FeNiSb6 has a 0.16 eV band gap.

What is the band gap of scandium nickel borocarbide (ScNi2B2C)? It has none, as it is a metal.

EuNi2P2 has a band gap of 0 eV. It is a metal.

NiSc2 has a band gap of 0 eV. It is a metal.

YNMO (Y2NiMnO6) ($E_g$ = 1.68 eV) is a semiconductor.

For SrNiSn3, the band gap is zero.